With a band gap of about 5.6 eV, In(PO3)3 is an insulator. Take the band gap of RuP4 to be 0.38 eV. The band gap of FeSi4P4 (1.18 eV) is narrower than that of KP15 (1.8 eV).